For Ga2Sn2S5, E_g = 2.14 eV.

Cs2SnGeBr6 has a band gap of 1.9 eV.

It takes 1.71 eV to lift an electron across the band gap of SnS1.2Se0.8.

Bi2Sn2O7 is known to have a band gap of 2.75 eV.